The band-gap energy is 1.7 eV for YVO3, 4.9 eV for LiH3(SeO3)2, 2.0 eV for CrO3 and 4.37 eV for LiIO3.